Experimental results

composition	value (measured) [T/GPa]
Gd(SiRu)2 (I4/mmm): Widening of the magnetic-field range of the skyrmion lattice phase per GPa of uniaxial compression along the c axis (positive means a wider range; uniaxial stress, not biaxial strain; derived from dilatometry)	0.07